Values from experiment

| composition | unit cell, measured |
|---|---|
| As (R-3m, monolayer, buckled honeycomb monolayer, 300 K) | a = 3.6 Å |
| K2CO3 (P21/c) | 15.66 Å³ per atom |
| C7H9ClN4O2 (P-1, 120 K) | 9.88 Å³ per atom |
| La3Zn4Pt4 (Immm) | b = 7.481 Å |
| MnCoSi (Pnma, powder) | b = 3.684 Å |
| SmH2 (Fm-3m) | a = 5.376 Å, 12.95 Å³ per atom |
| NaMnH2C3O7 (P21/c, 130 K) | 11.80 Å³ per atom |
| Sr3P4 (Fdd2) | a = 14.3 Å, b = 17.372 Å, c = 5.839 Å, 25.90 Å³ per atom |